The bandgap in CoP₃ amounts to 0.43 eV.

For CoP₂, E_g = 0.34 eV.

Consider CoTeO₄, which has a bandgap of approximately 2.42 eV.

UCoGe is a metallic conductor, and has no bandgap.